Table 2. Bandgap of some solids
Material	E_g (eV)
BaBrI	5.58
dimercury diiodide (HgI)	2.37